Bandgap
- Cu2V2O7: 2.2 eV
- Cu2ZnSnSe4: 1.0 eV
- CuPb13Sb7S24: 1.44 eV
- Cu2ZnSiSe4: 2.2 eV
- Sr0.95Ti0.995Cu0.005O3: 3.3 eV
- Cu6Si6O24H12: 3.8 eV
- CuGaS1.5Se0.5: 2.29 eV
- EuCuBi: 0 eV
- K2Cu2Sn2Se6: 1.04 eV
- Y0.667Cu3Ti4O12: 1.8 eV